Values from experiment

Q: What magnetic order has been measured for TlBa2YCu2O7 (P4/mmm, by neutron scattering)?
A: antiferromagnetic.

Task: give the experimental result for GdAgMg (P-62m, hexagonal ZrNiAl type).
Answer: magnetic order ferromagnetic

Q: What magnetic order has been measured for Gd2CoMnO6 (P21/c, monoclinic double perovskite)?
A: ferromagnetic.

Task: give the experimental result for NpPt (Cmcm, at low temperature).
Answer: magnetic order antiferromagnetic